Some typical values of the gap are 0.22 eV for Cd0.2945Hg0.7055Te and 0.26 eV for cadmium tin diarsenide (CdSnAs2).